The energy gap in Al2CdSe4 amounts to 2.95 eV.

ThAsSe is metallic, so its energy gap is 0 eV.

The energy gap in BaHgSe2 amounts to around 1.56 eV.

The energy gap in Sn4Se3S amounts to about 0.94 eV.

Consider HfS1.36Se0.64, which has an energy gap of about 1.66 eV.

It takes 0.84 eV to lift an electron across the energy gap of KBiSe2 (alloy).